For NiCl₂, E_g = 4.7 eV. Ni₃Ga is metallic, so its energy gap is 0 eV. What is the energy gap of Y₂Ni₇? It has none, as it is a metal. Ni₃Th₇ has an energy gap of 0 eV. It is a metal. La₃Ni₄Si₄ has no energy gap: it is a metal. CaNi₃ has no energy gap: it is a metal. Another example is Ne, with an energy gap of 21.58 eV. B₄NdRh₄ has no energy gap: it is a metal. With an energy gap of approximately 0.48 eV, NdTe₂ is a narrow-gap material. NdAl₄Ge₂Au is a metal, with no energy gap.